Bandgap
- cesium tribromocuprate(II) (CsCuBr3): 1.8 eV
- Cs3Bi1.34Sb0.66Br9: 2.49 eV
- caesium bromide (CsBr): 7.3 eV
- Cs2SnBr4.25Cl1.75: 3.33 eV
- CsNi2Se2: 0 eV
- Cs2Tl2Cl6: 2.5 eV